Some typical values of the forbidden gap are 0 eV for CaBi3, 0 eV for CsBi2, 1.2 eV for BiMn2O5, 0 eV for LuBi, 2.5 eV for Bi6Fe2Ti3O18, 0.5 eV for Cs3Bi, 3.24 eV for NaBiMoWO8, 0 eV for SrPd2Bi2, 1.75 eV for BiOBr0.125I0.875 and 2.8 eV for Bi3O4Cl.